For niobium pentachloride (NbCl5), E_g = 2.7 eV. For CsSnBr2.01Cl0.99, the gap is around 2.1 eV. What is the gap of Ca3Cu2O4Cl2? It is 1.4 eV. Consider Cs2SnCl4.86Br1.14, which has a gap of about 4.03 eV. Cobalt(II) chloride (CoCl2)'s gap is around 3.35 eV. Consider Cd4P2Cl3, which has a gap of 2.21 eV. The conduction band of CsPbBr2.1Cl0.9 lies about 2.47 eV above its valence band. With a gap of about 4.39 eV, CuAlBr2Cl2 is a wide-gap material. CePtSi3 is a metallic conductor, and has no gap. CePd2Ga has no gap: it is a metal.